| Crystal | Band gap (eV) |
|---|---|
| LaB4 | 0 |
| LaCrSb3 | 0 |
| AgLaSiS4 (P21/c) | 3.33 |
| La3Pt4 | 0 |